The band-gap energy is 2.7 eV for YVSe2O8, 2.22 eV for Rb3AuP2Se8, 2.9 eV for Cs2HgSe2, 0.33 eV for Bi2Te2.1Se0.9, 0 eV for yttrium monoselenide (YSe) and 2.86 eV for LISe (LiInSe2).